Experimental results

As (Cmce, film, 15.8 nm): Slope of the out-of-plane Ag1 Raman mode (about 220 cm-1) of black arsenic with uniaxial strain along the armchair direction ([001] in Cmce), fitted on the tensile side, 0 to +0.31%. Positive strain is tensile, so the mode softens on stretching | experimental | value -1.86 cm-1 per % strain
Te (P3221, nanostructure): Approximate decrease of the upper E Raman frequency (E2, 143 cm-1 unstrained) of bent Te nanowires per 1% of local peak uniaxial (not biaxial) tensile strain along the c axis, up to 2.3%; a positive value is a red shift | experimental | value 1.2 cm-1 per % strain
WS2 (P63/mmc, film, 3 layers): Shift of the out-of-plane A1 Raman mode (near 417 cm-1) of trilayer WS2 per 1% of biaxial in-plane tensile strain, from a linear fit up to 1.3% (±0.08; negative means the mode softens under tension) | experimental | value -2.3 cm-1 per % strain
Se (P3221, nanostructure): Red shift of the A1 chain-breathing Raman mode (237 cm-1) of trigonal Se per 1% of uniaxial tensile strain along the c axis [0001]; a positive value means the frequency falls under tension | experimental | value 0.56 cm-1 per % strain